The bandgap is 0.5 eV for Ga0.75In0.25Sb, 2.91 eV for Cs₂Ga₂S₅, 0.64 eV for Ga0.938In0.062As0.059Sb0.941 and 2.36 eV for Cu0.65Ga0.615Ge0.375S2.